Experiments find that CuInSe2 (I-42d, nanostructure) has a unit cell of a = 5.79 Å.
Experiments find that SiMo3 (Pm-3n) has a unit cell of a = 4.89 Å, 14.6 Å³ per atom.
Experiment gives Sc2MnNiO6 (P21/c, powder, 295 K) a unit cell of b = 5.35 Å.
Experiment gives Sb2.98As1.02 (R-3m) a unit cell of a = 4.16 Å, c = 11.12 Å.